Forbidden gap
- Cr3Ge: 0 eV
- Sb1.97Cr0.03Te3: 0.17 eV
- CrSbSe3: 0.7 eV
- CrSiTe3: 0.4 eV
- MnCr2O4: 2.5 eV
- CoCr2O4: 2.5 eV
- CuCrO2: 3.2 eV
- Cr2S3: 0.9 eV
- La2CrO6: 2.39 eV
- Cr2O3: 3.4 eV